Ir2Si2Th has a band gap of 0 eV. It is a metal.

Lanthanum disilicide (LaSi2) is a metal, with no band gap.

Take the band gap of ruthenium monosilicide (RuSi) to be 0.26 eV.

Trinickel silicide (Ni3Si) has no band gap: it is a metal.